ZnGeN2 (Pna21, powder): Long in-plane lattice constant (b in standard Pna21) of ZnGeN2 with Zn and Ge fully ordered in the Pna21 pattern, grown at 914 C; ordering lengthens it from 6.383 A in disordered material grown at 758 C | measured | value 6.45 A
La2NiO4 (Cmce, film, 12 nm, 300 K): Lattice constant along the long stacking axis, normal to the NiO2 planes, under nominal -1.9% compressive biaxial strain in those planes (on LaAlO3, pseudo-tetragonal a = 3.793 Å against the source's bulk 3.868 Å) | measured | value 12.78 A
Ga2O3 (C2/m, (100) face): Approximate outward displacement (toward the vacuum, positive) of the topmost tetrahedral Ga atom from its bulk position at the B-terminated (100) surface | measured | value 0.04 A
BaTiO3 (P63/mmc, 6-layer polytype, powder): Fe-O bond length of Fe3+ on the corner-sharing Ti(1) site in 6H BaTiO3 with 10% of Ti replaced by Fe, annealed at 1500 C | measured | value 2.04 A